The conduction band of NaBiMo1.5W0.5O8 lies about 3.13 eV above its valence band.

The forbidden gap of PrMo₆S₈ is 0 eV, as it is metallic.

The forbidden gap of Mo₆Te₈ is 0 eV, as it is metallic.

Cadmium telluromolybdate (E_g = 3.59 eV) is a wide-gap material.